The band gap of Sb2Te3 (0.3 eV) is narrower than that of Cd0.877Zn0.123Te (1.58 eV). The band gap is 2.38 eV in Rb2TeCl6, against 2.13 eV in Ba5In4Te4S7. The valence and conduction bands of ZnS0.5Te0.5 are separated by 2.36 eV. Hg2GeTe4 has a band gap of approximately 0.4 eV. With a band gap of 0.62 eV, Si2Sb2Te5 is a semiconductor. Ta3Pd3Te14 is a metallic conductor, and has no band gap. For SmTe, the band gap is 0.63 eV. The valence and conduction bands of PbTe0.55Se0.35S0.1 are separated by 0.32 eV.